Table 8. Forbidden gap of some solids
Material	$E_g$ (eV)
Ga2SnTa5	0
Li2CoSn3S8	1.36